The energy gap in ZrS3 amounts to about 2.1 eV.

Li0.02Mg0.99Zr0.99N2 is a semiconductor with an energy gap of 2.0 eV.

Zr2Fe has an energy gap of 0 eV. It is a metal.

ZrSiO4 is an insulator whose energy gap is around 6.5 eV.